Researchers measured RhTeCl (C2/m, transmission EELS excitation onset, 295 K) and found that its band gap is 0.7 eV. When InSe (P-6m2, near-band-edge photoluminescence peak, 4 K) is measured, the band gap is 1.3 eV. Researchers measured RbCu2VS4 (Ama2, optical measurement) and found that its band gap is 1.4 eV. Researchers measured NaB3P2S10 (I41/a, powder, UV-vis-NIR diffuse reflectance) and found that its band gap is 3.4 eV. When Cd4HgTe5 (F-43m, optical transmission, 300 K) is measured, the band gap is 1.1 eV. Researchers measured Mg0.45Zn0.55O (P63mc, wurtzite, optical absorption, 300 K) and found that its band gap is 4.4 eV. Researchers measured Ge0.969Ga0.026Mo0.005O2 (P42/mnm, spectroscopic ellipsometry on the (110) facet) and found that its band gap is 4.6 eV. Researchers measured Na2GeSe3 (P21/c, absorption edge in optical transmission) and found that its band gap is 2.6 eV. When LaMnO3 (Pnma, Jahn-Teller distorted perovskite, reflectance with Kramers-Kronig analysis) is measured, the band gap is 1.5 eV. Researchers measured LiNb0.55Ta0.45O3 (R3c, ferroelectric solid solution, UV-vis absorption) and found that its band gap is 3.9 eV. When Ce2O3 (P-3m1, optical measurement) is measured, the band gap is 2.4 eV. Researchers measured AgInTe2 (I-42d) and found that its band gap is 1.0 eV. When Li2NiSn3S8 (Fd-3m, powder, spinel, UV-vis diffuse reflectance) is measured, the band gap is 1.4 eV. Researchers measured PrScO3 (Pnma, film, ellipsometry) and found that its band gap is 5.8 eV. When BeAl2O4 (Pnma, estimate from VUV reflection and luminescence excitation spectra, 300 K) is measured, the band gap is 9.0 eV. Researchers measured AlN (P63mc, wurtzite, spectroscopic ellipsometry and photoluminescence, 10 K) and found that its band gap is 6.1 eV. Researchers measured CaLa2Ti3O10 (Pnnm, powder, diffuse reflectance) and found that its band gap is 3.4 eV. Researchers measured BaSi2 (Pnma, film, 500 nm, indirect absorption edge from photocurrent spectrum, 295 K) and found that its band gap is 1.2 eV. When InSe (P63/mmc, photoluminescence, 12 K) is measured, the band gap is 1.3 eV. When Ga2O3 (C2/m, nanostructure, beta, monoclinic, diffuse reflectance) is measured, the band gap is 4.8 eV. Researchers measured Zn0.9535Cd0.0465Te (F-43m, film, optical absorption edge) and found that its band gap is 2.2 eV. Researchers measured La2Sn2O7 (Fd-3m, film, spectroscopic ellipsometry) and found that its band gap is 4.2 eV. Researchers measured CeO2 (Fm-3m, nanostructure, cubic fluorite, UV-vis spectroscopy) and found that its band gap is 3.1 eV. Researchers measured Sn0.5Pb0.5S (Pnma, orthorhombic layered (SnS type), optical transmittance and reflectance) and found that its band gap is 1.1 eV.